TaAl is a metallic conductor, and has no band gap.

Copper tantalum selenide (Cu3TaSe4) is a semiconductor. Its band gap is around 2.35 eV.

CsNdTa2O7 has a wider band gap (4.4 eV) than Na2Ta4O11 (4.3 eV).

The valence and conduction bands of tantalum dioxyfluoride are separated by 4.1 eV.

The band gap of KTaO3 (perovskite) is around 3.57 eV.

Going from SbTaO4 to LiNb0.94Ta0.06O3, the band gap rises from 3.7 eV to 3.87 eV.

How wide is the band gap in CsTaWO6? It's 3.5 eV.

TaBe12 has no band gap: it is a metal.